Laboratory data

compound	Curie temperature (lab-measured) [K]
STeU (Pnma, by magnetisation measurements, on a single crystal)	85.1
Rh2MnPb (Fm-3m)	338
GdPdAl (P-62m)	50
HoP (Fm-3m, by neutron diffraction)	5.5
Al(FeB)2 (Cmmm, from an Arrott plot, on a polycrystal)	280
EuRhIn (Pnma)	22
TlCo2S2 (I4/mmm)	153